{"formula": "GaNMn3 (Pm-3m, powder, cubic antiperovskite, 198 K)", "source": "experimental", "unit cell": "a = 3.922 Å"}
{"formula": "La3NiGaSe7 (P63, powder)", "source": "experimental", "unit cell": "a = 10.483 Å, c = 6.396 Å"}